Measured properties

## C11H7Cl2NS (P21, 294 K)
Experimental results
unit cell: 12.5 Å³ per atom

## ErFe6Ge6 (P6/mmm)
Experimental results
unit cell: a = 5.11 Å

## Be3P2 (Ia-3)
Experimental results
unit cell: a = 10.15 Å

## CeO2 (Fm-3m, polycrystal)
Experimental results
unit cell: a = 5.41 Å

## SrPt2 (Fd-3m, powder)
Experimental results
unit cell: a = 7.78 Å

## Ba5Sm8Mn4O21 (I4/m)
Experimental results
unit cell: a = 14.09 Å, c = 5.83 Å, 15.2 Å³ per atom

## C26H12Br4FeO2S12 (C2/c, 296.1 K)
Experimental results
unit cell: a = 39.69 Å, b = 7.01 Å, c = 13.14 Å

## LaVO4 (I41/amd)
Experimental results
unit cell: a = 7.46 Å, c = 6.54 Å

## GdN (Fm-3m)
Experimental results
unit cell: a = 4.98 Å

## GdHSe (P-6m2)
Experimental results
unit cell: a = 3.88 Å

## Cu0.7Zn0.3SeO3 (Pnma, 295 K)
Experimental results
unit cell: a = 5.92 Å, b = 7.45 Å, c = 5.21 Å

## Cu3TePbO7 (Pnma)
Experimental results
unit cell: a = 10.49 Å, b = 6.35 Å, c = 8.81 Å, 12.2 Å³ per atom

## Ag2Pd3 (Fm-3m)
Experimental results
unit cell: a = 3.97 Å

## Lu2Pd2Pb (P4/mbm)
Experimental results
unit cell: a = 7.69 Å, c = 3.56 Å, 21.1 Å³ per atom

## Ba2MnReO6 (Fm-3m)
Experimental results
unit cell: a = 8.18 Å

## CaCl2 (Pbcn)
Experimental results
unit cell: a = 6.27 Å, b = 7.62 Å, c = 6.92 Å

## Y0.392Lu0.588Bi0.02VO4 (I41/amd)
Experimental results
unit cell: a = 7.06 Å, c = 6.25 Å

## HfTaTiWZrC5 (Fm-3m, ceramic, rock-salt high-entropy carbide)
Experimental results
unit cell: a = 4.5 Å

## KCd4P3 (R-3m, 200 K)
Experimental results
unit cell: a = 4.35 Å, c = 35.38 Å, 24.2 Å³ per atom

## Na3SbO4 (P2/c)
Experimental results
unit cell: 12.2 Å³ per atom

## YCu (Pm-3m)
Experimental results
unit cell: a = 3.48 Å

## Fe2.72Si0.28O4 (Fd-3m)
Experimental results
unit cell: a = 8.37 Å

## C13H13BrN2O (P-1, 173 K)
Experimental results
unit cell: 10.2 Å³ per atom

## CoCl2 (R-3m, monolayer, monolayer, Co layer sandwiched between two Cl layers, 4 K)
Experimental results
unit cell: a = 3.54 Å

## YBi2IO4 (P4/mmm)
Experimental results
unit cell: a = 3.9 Å, c = 9.55 Å

## BaYMn2O5 (P4/nmm)
Experimental results
unit cell: a = 5.55 Å, c = 7.65 Å, 13.1 Å³ per atom

## Ta2GaC (P63/mmc)
Experimental results
unit cell: a = 3.1 Å, c = 13.57 Å

## LiYbF4 (I41/a, powder, 10 K)
Experimental results
unit cell: a = 5.13 Å, c = 10.59 Å

## Nb6C5 (C2/m)
Experimental results
unit cell: 12.0 Å³ per atom

## K3SbS4 (Cmc21, powder, 295 K)
Experimental results
unit cell: a = 10.73 Å, b = 11.28 Å, c = 7.71 Å

## SmMoClO4 (C2/m)
Experimental results
unit cell: a = 10.35 Å, b = 7.36 Å, c = 6.91 Å

## C3H6O4N (P21/c, 300 K)
Experimental results
unit cell: 9.4 Å³ per atom